$E_g$(Zn₂In₂O₅) = 2.9 eV. How wide is the bandgap in InGaZnO₄? It's around 3.5 eV. Another example is CuNb₃O₈, with a bandgap of around 1.3 eV. SrAl₂O₄ is an insulator. Its bandgap is around 6.5 eV. LaSbSe₂O and ZnBi₂O₆ have bandgaps of 1.0 and 1.8 eV, respectively.